The valence and conduction bands of V2Zn3O8 are separated by 2.96 eV.

The gap of VBe12 is 0 eV, as it is metallic.

With a gap of approximately 2.66 eV, Sr4V2(Se2O7)3 is a semiconductor.

YbVO4 is a wide-gap material. Its gap is 3.79 eV.

Cu3O4V is a semiconductor. Its gap is approximately 1.17 eV.

The gap of VI3 is 0.7 eV.